Another example is BaGe7P12, with a gap of approximately 1.6 eV.

For K2Ce(PO4)2, the gap is approximately 2.46 eV.

Consider NaGe3P3, which has a gap of 2.06 eV.

Cadmium phosphide (Cd3P2) is a semiconductor. Its gap is around 0.55 eV.